According to lab measurements, MoO2 (P21/c, surface, monoclinic distorted rutile) has a work function of 5.15 eV.
According to lab measurements, Al (Fm-3m, (100) face) has a work function of 4.31 eV.